Table 4. Band gap of some solids
Material	Eg (eV)
RbHfCuSe3	1.2
Rb2SnBr5.5I0.5	2.29
RbAu(IO3)4	2.5
RbSmGeSe4	2.2